| Material | $E_g$ (eV) |
|---|---|
| lithium bromide (LiBr) | 7.6 |
| CuTe₂Br | 1.2 |
| Ce₃Br(SiS₄)₂ | 2.82 |
| Cs3Bi1.2Sb0.8Br9 | 2.47 |
| CsPbBr1.5Cl1.5 | 2.72 |
| copper(I) tetrabromoaluminate (CuAlBr₄) | 4.39 |